CuAl0.75Ga0.25O2 is characterized by a forbidden gap of around 3.17 eV.

For Cu0.88Ga0.815Ge0.17S2, E_g = 2.15 eV.

Sr2GaSbO6 has a 3.83 eV forbidden gap.

The forbidden gap of thallium gallium selenide is about 1.93 eV.

Thallium thiogallate's forbidden gap is 2.45 eV.

Ga2Se0.3Te2.7 possesses a forbidden gap of around 1.15 eV.